Te3Cl2 is a semiconductor. Its energy gap is approximately 1.52 eV. What is the energy gap of Hg7InS6Cl5? It is approximately 2.54 eV. The conduction band of NaBi3O4Cl2 lies 3.04 eV above its valence band. TlHgCl3 (Eg = 2.74 eV) is a semiconductor. Cs2AgTlCl6 exhibits an energy gap of 1.96 eV. For CsPb2Cl0.93Br4.07, Eg = 3.88 eV. For Cs2SnI5.28Cl0.72, the energy gap is 1.38 eV. For Sr2ZnO2Cl2, the energy gap is 3.66 eV. Take the energy gap of Gd2CCl2 to be around 0.39 eV. RbGeCl3 is a wide-gap material with an energy gap of approximately 3.9 eV.